Another example is chromium niobate (CrNbO₄), with a band gap of 2.39 eV. NbBe₁₂ is a metal ($E_g$ = 0 eV). Going from Nb₈Cu₂O₂₁ to Ag₂Nb₄O₁₁, the band gap rises from 1.65 eV to 3.1 eV.